BaZrN2 possesses a band gap of approximately 1.97 eV. RhZr is a metal ($E_g$ = 0 eV). Pd2ZrAl is a metallic conductor, and has no band gap. EuZrS3 has a 1.09 eV band gap. The band gap in ZrTe5 amounts to 0.07 eV. How wide is the band gap in SnZrSe3? It's 1.07 eV. Zr5Si3 is a metallic conductor, and has no band gap. What is the band gap of Zr2Fe? It has none, as it is a metal. For Ba4Hf1.056Zr2.944S12, the band gap is 1.88 eV. $E_g$(ZrSe3) = 1.1 eV.